The band gap of RbHfCuS3 is approximately 1.7 eV. CuRhO2 has a band gap of about 1.9 eV.